Values from experiment

Co2Fe0.9Cr0.1Si (Fm-3m, cubic L2_1 Heusler, 5 K) was studied experimentally, and its saturation moment per atom equals 1.375 μB.